Ca2InSbO6
Bandgap: 4.5 eV

In0.7Ga0.3As
Bandgap: 0.58 eV

Al0.44In0.56P
Bandgap: 2.33 eV

InCuSnS4
Bandgap: 1.52 eV

NaIn5S8
Bandgap: 2.4 eV

Ga1.8In0.2O3
Bandgap: 4.36 eV

CsInSe2
Bandgap: 2.81 eV

Al0.08In1.92Se3
Bandgap: 1.8 eV

Eu3InP3
Bandgap: 0.5 eV

UIn3
Bandgap: 0 eV